Reported measurements

Experiments find that Ce0.96Lu0.04O1.98 (Fm-3m) has a unit cell of a = 5.409 Å.

Experiments find that Ba2GeAs2 (P21/c) has a unit cell of a = 8.757 Å.

Experiments find that H8C6NClO2 (P21/c, 291 K) has a unit cell of 10.25 Å³ per atom.

Experiment gives Al9Ir2 (P21/c) a unit cell of c = 8.734 Å.

Experiments find that CaH4NClO5 (Pbca) has a unit cell of a = 6.676 Å, b = 19.797 Å, c = 9.052 Å, 12.46 Å³ per atom.

Experiments find that TaFeGe (Pnma, powder) has a unit cell of a = 6.245 Å.

Experiment gives NiPbSe2O6 (Pnma, 293 K) a unit cell of a = 12.748 Å, b = 5.456 Å, c = 7.833 Å, 13.62 Å³ per atom.

Experiment gives SrI2 (Pbca) a unit cell of a = 7.896 Å, b = 15.268 Å, c = 8.251 Å, 41.45 Å³ per atom.